Values from experiment

compound	unit cell (measured)
K3InF6 (Fd-3)	a = 17.71 Å, 17.4 Å³ per atom
Sn21H14Cl16O20 (R32)	a = 10.02 Å, c = 44.03 Å, 18.0 Å³ per atom
C12H30Si2Te (C2/c, 123 K)	9.9 Å³ per atom
La0.9Y0.1Cu2 (P6/mmm, 300 K)	a = 4.34 Å, c = 3.79 Å
AgAs0.5Sb0.5S2 (Fm-3m)	a = 5.6 Å
C3H4N5 (P21/c, 100 K)	9.9 Å³ per atom
C2H2O3N4 (P21/c, 298 K)	10.5 Å³ per atom
Mg1.930Cr0.120Si0.945O4 (Imma)	a = 5.69 Å, b = 11.46 Å, c = 8.24 Å